Experimental results

composition, source, unit cell
SiO2 (P21212), measured, "a = 11.6 Å, b = 11.6 Å, c = 5.2 Å, 14.58 Å³ per atom"
"InNi21B20 (Pm-3m, 293 K)", measured, "a = 7.173 Å, 8.79 Å³ per atom"
"Ti0.46Fe0.475V0.065 (Pm-3m, B2 (CsCl type))", measured, a = 2.981 Å
"ZrSnF6 (P2/c, 295 K)", measured, 13.83 Å³ per atom
Sn0.83V0.155S2 (P-3m1), measured, "a = 3.645 Å, c = 5.899 Å"
KCr5S8 (C2/m), measured, 18.20 Å³ per atom
Gd1.14Y0.86O3 (Ia-3), measured, a = 10.712 Å
Dy3InN (Pm-3m), measured, "a = 4.786 Å, 21.92 Å³ per atom"
Rh8Pd9Pt3 (Fm-3m), measured, a = 3.861 Å
"Cs2SnI6 (Fm-3m, powder, cubic K2PtCl6 type, 300 K)", measured, a = 11.642 Å
"CeNiGe3 (Cmmm, powder, orthorhombic SmNiGe3-type, Cmmm setting, 300 K)", measured, "a = 4.138 Å, b = 21.838 Å, c = 4.17 Å"
UNiGa (P-62m), measured, a = 6.733 Å
Mg0.2Ni0.8Al2O4 (Fd-3m), measured, a = 8.041 Å
W (Im-3m), measured, "a = 3.165 Å, 15.85 Å³ per atom"
"BaIn2Au2 (Pnma, 293 K)", measured, "a = 8.755 Å, b = 4.712 Å, c = 12.368 Å, 25.51 Å³ per atom"
"InP (F-43m, powder, zinc blende)", measured, a = 5.868 Å
"C2H6O4NS2Cl (P21/c, 173 K)", measured, 11.69 Å³ per atom
Er4Fe0.67Ga12 (Im-3m), measured, a = 8.476 Å
Tl3AgTe2 (P21/c), measured, 30.15 Å³ per atom
"Na3OCl (Pm-3m, powder, 295 K)", measured, a = 4.492 Å
Ba2LiOsO6 (Fm-3m), measured, "a = 8.105 Å, 13.31 Å³ per atom"
LuCuSi (P63/mmc), measured, "a = 4.13 Å, c = 7.04 Å, 17.33 Å³ per atom"
"C4H6NO (P21/c, 120 K)", measured, 8.44 Å³ per atom
"C7H7BrO2 (P21, 100 K)", measured, 10.61 Å³ per atom
"EuFe4Cu3O12 (Im-3, 100 K)", measured, "a = 7.373 Å, 10.02 Å³ per atom"
"CoTiSb (F-43m, C1b half-Heusler)", measured, a = 5.883 Å
MoO3 (Pnma), measured, "a = 13.856 Å, b = 3.698 Å, c = 3.962 Å, 12.69 Å³ per atom"
"C12H8N (P-1, 293 K)", measured, 10.53 Å³ per atom
ZrSiO4 (I41/amd), measured, "a = 6.612 Å, c = 5.983 Å, 10.90 Å³ per atom"
"LiInSi2O6 (C2/c, powder, 295 K)", measured, "a = 9.807 Å, b = 9.055 Å, c = 5.383 Å"
"EuCu3Fe4O12 (Im-3, ceramic, A-site ordered quadruple perovskite, low-temperature antiferromagnetic insulator, 100 K)", measured, a = 7.373 Å
"LiUF5 (I41/a, 100 K)", measured, "a = 14.847 Å, c = 6.517 Å, 12.83 Å³ per atom"